Another example is Cr2Ge2Te6, with a band gap of 0.6 eV. What is the band gap of NdCrO3? It is 3.1 eV. Cr2O3 is a wide-gap material. Its band gap is approximately 3.4 eV. CrCl3 is a semiconductor. Its band gap is around 3.0 eV. For YCr6Ge6, the band gap is zero. CrFeAs is a metal (Eg = 0 eV). The band gap of GdCrO3 is approximately 3.21 eV. With a band gap of 0.35 eV, CrSi2 is a narrow-gap material. It takes 0.4 eV to lift an electron across the band gap of CoPS. For CoSb2, Eg = 0.17 eV.